The valence and conduction bands of Li0.062Ni0.938O are separated by around 3.89 eV.

What is the band gap of SrNi5As3? It has none, as it is a metal.